Bandgap
- silver aluminium selenide (AgAlSe2): 2.55 eV
- Se0.5Te0.5: 0.75 eV
- zinc monoselenide: 2.7 eV
- Se (hexagonal): 1.8 eV
- Sr2InO3CuSe: 1.88 eV
- PrLuSe3: 1.56 eV
- Cu2BaSiSe4: 2.62 eV
- GeS0.63Se0.37: 1.42 eV
- Sn2SbSe2I3: 1.22 eV
- tantalum triselenide: 0 eV